Measured properties

In the laboratory, Cs2CrO4 (Pnma, 298 K) shows a formation enthalpy of -1430 kJ/mol.